Measured properties

composition, source, linear thermal expansion coefficient [10⁻⁶/K]
"Ti4AlN3 (P63/mmc, polycrystal, 298 to 1370 K)", lab-measured, 9.7
"BN (P63/mmc, 300 K)", lab-measured, 10
"TaB2 (P6/mmm, polycrystal, along c, 298 to 1023 K)", lab-measured, 7.14
"BiVO4 (C2/c, ceramic, monoclinic, 298 to 508 K)", lab-measured, 4.664
"NiH2SO5 (C2/c, along b, 293 K)", lab-measured, -7.9
"Cr2(MoO4)3 (P21/c, 295 to 653 K)", lab-measured, 9.8
"Y2Si2O7 (C2/m, powder, along b, 293.15 to 1473.15 K)", lab-measured, 4.17
"NaHSO4 (P-1, powder, along a, 293 to 403 K)", lab-measured, 30
"PbSO4 (Pnma, 300 K)", lab-measured, 15.3
"Ti (P63/mmc, polycrystal, along c, 300 K)", lab-measured, 6.51
"Ag (Fm-3m, 283 to 338 K)", lab-measured, 18.73
"BaGa4Se7 (Pc, along a, 293 to 573 K)", lab-measured, 9.24
"PtSi (Pnma, along c, from room temperature to about 950 K, by x-ray diffraction, on a powder)", lab-measured, 12.9
"CaMg(CO3)2 (R-3, powder, dolomite, ordered, 298 to 1000 K)", lab-measured, 14
"Dy2O3 (Ia-3, polycrystal, 298 to 1273 K)", lab-measured, 8.13
"AgCl (Fm-3m, 295 K)", lab-measured, 32.9